Experimental results

As measured, NaYbO2 (R-3m, optical absorption) is found to have a band gap of 4.5 eV.
CuP2 (P21/c, optical absorption edge at room temperature) was studied experimentally, and its band gap equals 1.51 eV.
AgAsS2 (C2/c, powder, diffuse reflectance absorption edge) was studied experimentally, and its band gap equals 1.95 eV.
As measured, ZnSe0.973O0.027 (F-43m, free-exciton photoluminescence versus temperature, 0 K) is found to have a band gap of 2.54 eV.
As measured, GeS (Pnma, orthorhombic layered, optical absorption, 80 K) is found to have a band gap of 1.69 eV.
Zn3N2 (Ia-3, film, optical gaps extrapolated to remove the Moss-Burstein shift) was studied experimentally, and its band gap equals 0.99 eV.
As measured, Dy2O3 (Ia-3, optical edge (Prokofiev et al. 1996)) is found to have a band gap of 4.9 eV.
BaHf0.54Zr0.46S3 (Pnma, diffuse reflectance) was studied experimentally, and its band gap equals 1.94 eV.
As measured, MgTi2(PO5)2 (P21/c, powder, diffuse reflectance) is found to have a band gap of 3.37 eV.
As measured, PbI2 (R-3m, film, 2 layers, scanning tunnelling spectroscopy) is found to have a band gap of 2.8 eV.
As measured, CuInTe2 (I-42d, film, optical absorption edge from transmittance and reflectance) is found to have a band gap of 0.96 eV.
As measured, BaCrO4 (Pnma, powder, UV-visible diffuse reflectance) is found to have a band gap of 2.63 eV.